E_g(BaFe₂(PO₄)₂) = 1.5 eV. LaCd₃P₃ is a semiconductor. Its band gap is about 0.73 eV. YOs₄P₁₂ has a band gap of 0 eV. It is a metal. Al0.25Ga0.25In0.5P has a wider band gap (2.25 eV) than Mg₃P₂ (1.6 eV). AlPO₄ has a band gap of 8.1 eV.